Experimental results

Measurements on FeAl2O4 (Fd-3m, from the magnetic susceptibility, on a polycrystal) yield a Curie-Weiss temperature of -120 K.
By experiment, one obtains for Ba2FeSbS5 (Pnma, fitted between 250 and 300 K, from the magnetic susceptibility, on a powder) a Curie-Weiss temperature of -67 K.
Measurements on ErAgGe (P-62m, a mean over directions, from the magnetic susceptibility, on a single crystal) yield a Curie-Weiss temperature of -10.9 K.
By experiment, one obtains for TmAgGe (P-62m, in the basal plane, from the magnetic susceptibility, on a single crystal) a Curie-Weiss temperature of 7.5 K.